Measured properties

## KNi2Se2 (I4/mmm)
Measured results
unit cell: a = 3.904 Å, c = 13.443 Å, 20.49 Å³ per atom

## KC3O5N5H2 (P21/c, 173 K)
Measured results
unit cell: 11.49 Å³ per atom

## C4H4N8 (P21/c, 93 K)
Measured results
unit cell: a = 7.488 Å, b = 5.266 Å

## NaC6O6N2H5 (C2, 203 K)
Measured results
unit cell: 10.05 Å³ per atom

## Li9Ge4 (Cmcm)
Measured results
unit cell: a = 4.49 Å, b = 7.87 Å, c = 24.44 Å, 16.61 Å³ per atom

## K2PtBr6 (Fm-3m)
Measured results
unit cell: a = 10.293 Å

## Zr5Re24 (I-43m)
Measured results
unit cell: a = 9.645 Å, 15.47 Å³ per atom

## K2TeBr6 (Fm-3m)
Measured results
unit cell: a = 10.746 Å, 34.47 Å³ per atom

## BaGe0.05Ti0.95O3 (P4mm, tetragonal perovskite, 300 K)
Measured results
unit cell: a = 3.994 Å, c = 4.036 Å

## CaEu2Cu2O6 (C2/c)
Measured results
unit cell: 12.38 Å³ per atom

## Lu2O3 (I213)
Measured results
unit cell: a = 10.37 Å, 13.94 Å³ per atom

## NiC2(SN)2 (C2/m, powder, 1.5 K)
Measured results
unit cell: a = 10.507 Å, b = 3.619 Å, c = 6.163 Å